Table 3. Band gap of some solids
Material	$E_g$ (eV)
Sr3Sc2Ag2Se2O5	2.4
CuIn5Se8	1.32
PbSe0.5Te0.5	0.3
Na4MgSi2Se6	2.85
Pd17Se15	0
GaNb4Se8	0.12